Gadolinium manganite (GdMnO3) has a band gap of 1.2 eV. YMO (YMnO3) has a 1.28 eV band gap. Mg0.375Mn0.625GeN2 has a band gap of 2.7 eV. The band gap in YNMO amounts to 1.68 eV.